The accepted value for the band gap of calcium thioaluminate (CaAl2S4) is 4.63 eV.

The band gap of Sm2Mn3Sb4S12 is about 1.5 eV.

Zn5In2S8 possesses a band gap of around 2.84 eV.

How wide is the band gap in Ag2BaSiS4? It's about 2.2 eV.